| Compound | Band gap (eV) |
|---|---|
| Cs₃BAs₂ | 1.8 |
| tungsten hemiboride (W₂B) | 0 |
| hafnium diboride | 0 |
| dinickel boride | 0 |
| BaBiBS₄ | 2.34 |
| Cd₁₂Ge₁₇B₈O₅₈ | 4.27 |